Experimental results

compound & method & unit cell \\
\hline
HfNi2Sn (Fm-3m) & experiment & a = 6.24 Å, 15.19 Å³ per atom \\